| Crystal | Band gap (eV) |
|---|---|
| Cd(LuS2)2 | 2.5 |
| Na2ZnGe2S6 | 3.25 |